Laboratory data

## NaAl(SiO3)2 (C2/c)
Measured results
elastic constant C35: 28 GPa